The bandgap of LuI3 (4.2 eV) is narrower than that of Lu2SO2 (4.48 eV). For LuN, the bandgap is around 1.6 eV. The bandgap in Li2PtO3 amounts to around 2.3 eV.